Experimental results

[measured] Cs3Zr2I9 (P63/mmc): unit cell = a = 8.269 Å, c = 19.908 Å, 42.10 Å³ per atom
[measured] KTaWO6 (Fd-3m): unit cell = a = 10.319 Å